The accepted value for the bandgap of PtSb2 is approximately 0.1 eV.

Sb2PbO6's bandgap is 3.54 eV.

The accepted value for the bandgap of K6Sb12O18(SbS3)2 is around 2.25 eV.

The bandgap of InAs0.4Sb0.6 (0.1 eV) is narrower than that of K2SbF2Cl3 (4.01 eV).

What is the bandgap of PdSbTe? It has none, as it is a metal.

K3Sb (α) and Mn(SbO2)2 have bandgaps of 1.1 and 2.65 eV, respectively.

Cu2Sb has a bandgap of 0 eV. It is a metal.

Cs3Sb1.7Bi0.3Cl9 has a bandgap of about 2.85 eV.